Table 7. Band-gap energy of some solids
Material	Eg (eV)
Ag2MnSnS4	2.0
SnS1.74Se0.26	1.92